Laboratory data

formula	value (experimental) [1e21 V/m2]
Sr2RuO4 (I4/mmm, polycrystal, 296 K): Local environment of a dilute Cd atom (under 1 ppm) on the Ru site of Sr2RuO4: magnitude of the principal electric-field gradient Vzz at the 111Cd nucleus at 296 K (sign not measured; quadrupole moment taken as 0.83 b)	5.2
Sr2RuO4 (I4/mmm, polycrystal, 20 K): Local environment of a dilute Cd atom (under 1 ppm) on the Ru site of Sr2RuO4: magnitude of the principal electric-field gradient Vzz at the 111Cd nucleus at 20 K (sign not measured; quadrupole moment taken as 0.83 b)	4.56